Take the gap of NaCu2O2 to be 2.25 eV. For cuprous ferrite (CuFeO2), the gap is approximately 1.5 eV. What is the gap of Cu3O4V? It is around 1.17 eV. For Cu2Ga4Te7, the gap is 1.04 eV.